Forbidden gap
- Y3Ir: 0 eV
- GeHfIr: 0 eV
- Li2IrSi3: 0 eV
- La3Ir3O11: 0.06 eV
- Li2IrO3: 0.34 eV
- SrIr2: 0 eV
- ZrIrSb: 1.9 eV
- IrSi3Th: 0 eV
- UIr3B2: 0 eV
- EuIr4In2Ge4: 0.26 eV